## Sb (R-3m, 290 K)
Lab-measured results
highest zone-centre phonon: 150.8 cm⁻¹

## Ca3WO6 (P21/c, powder)
Lab-measured results
highest zone-centre phonon: 811 cm⁻¹

## Hg2Cl2 (I4/mmm)
Lab-measured results
highest zone-centre phonon: 279 cm⁻¹

## Ag2MoO4 (Fd-3m, powder)
Lab-measured results
highest zone-centre phonon: 873 cm⁻¹

## SnO2 (P42/mnm, rutile (cassiterite))
Lab-measured results
highest zone-centre phonon: 773 cm⁻¹

## C6H10N18O2 (P-1)
Lab-measured results
highest zone-centre phonon: 3360 cm⁻¹

## NaI (Fm-3m, film)
Lab-measured results
highest zone-centre phonon: 115 cm⁻¹

## CeVO4 (I41/amd)
Lab-measured results
highest zone-centre phonon: 859 cm⁻¹

## Ti4AlN3 (P63/mmc, 300 K)
Lab-measured results
highest zone-centre phonon: 592 cm⁻¹

## Sr2Cu(ClO)2 (I4/mmm)
Lab-measured results
highest zone-centre phonon: 525 cm⁻¹

## Co0.1Zn0.9Fe2O4 (Fd-3m)
Lab-measured results
highest zone-centre phonon: 682 cm⁻¹

## KLaNb2O7 (C222, powder)
Lab-measured results
highest zone-centre phonon: 930 cm⁻¹

## CO (P213)
Lab-measured results
highest zone-centre phonon: 2139 cm⁻¹

## BiMnO3 (C2/c, monoclinic distorted perovskite, 10 K)
Lab-measured results
highest zone-centre phonon: 628 cm⁻¹

## Cs2NaScCl6 (Fm-3m)
Lab-measured results
highest zone-centre phonon: 294 cm⁻¹

## Te (P3221, film, 2.5 nm)
Lab-measured results
highest zone-centre phonon: 149 cm⁻¹

## Nb2O2F3 (C2/c, 90 K)
Lab-measured results
highest zone-centre phonon: 786 cm⁻¹

## RbLaNb2O7 (P4/mmm, powder)
Lab-measured results
highest zone-centre phonon: 930 cm⁻¹

## CaCO3 (Pnma, 298 K)
Lab-measured results
highest zone-centre phonon: 1575 cm⁻¹

## Fe2SiO4 (Pnma, 293 K)
Lab-measured results
highest zone-centre phonon: 947 cm⁻¹

## NbAs (I41md, at room temperature, by Raman spectroscopy, on a single crystal)
Lab-measured results
highest zone-centre phonon: 268 cm⁻¹

## InAs0.934Sb0.066 (F-43m)
Lab-measured results
highest zone-centre phonon: 214.3 cm⁻¹

## Co0.8Zn0.2Fe2O4 (Fd-3m)
Lab-measured results
highest zone-centre phonon: 686 cm⁻¹

## CuSbS2 (Pnma, film, chalcostibite)
Lab-measured results
highest zone-centre phonon: 335 cm⁻¹

## GaN (F-43m, film)
Lab-measured results
highest zone-centre phonon: 555 cm⁻¹

## ZrTe5 (Cmcm, film)
Lab-measured results
highest zone-centre phonon: 235 cm⁻¹

## LiAlH4 (P21/c, powder, alpha, monoclinic, 300 K)
Lab-measured results
highest zone-centre phonon: 1829 cm⁻¹

## C4BrClN2S2 (Pnma, 5-layer polytype)
Lab-measured results
highest zone-centre phonon: 2192 cm⁻¹

## Na5Lu(WO4)4 (I41/a, powder)
Lab-measured results
highest zone-centre phonon: 935 cm⁻¹

## Sm2O3 (Ia-3, powder)
Lab-measured results
highest zone-centre phonon: 554 cm⁻¹

## LaRhGe3 (I4mm, body-centred tetragonal, non-centrosymmetric, 10 K)
Lab-measured results
highest zone-centre phonon: 267.1 cm⁻¹

## TiCdO3 (R-3, powder)
Lab-measured results
highest zone-centre phonon: 694 cm⁻¹